For SrZnSiSe₄, $E_g$ = 1.93 eV. For CuBaSiTe₃, the band gap is 1.65 eV. The band gap of Nb₃Si is 0 eV, as it is metallic. Consider CrSi₂, which has a band gap of about 0.35 eV. GdRh₂Si₂ is a metal ($E_g$ = 0 eV). The band gap of Cu₂CdSiS₄ is 2.45 eV. The conduction band of Sr₂MgSi₂O₇ lies around 7.0 eV above its valence band. LaIr₂Si₂ has a band gap of 0 eV. It is a metal. The band gap is 2.34 eV in KYbSiS₄, against 2.0 eV in SiSn₂S₄.